| Compound | Energy gap (eV) |
|---|---|
| Y₂Cl₃ | 1.14 |
| LiCl | 9.4 |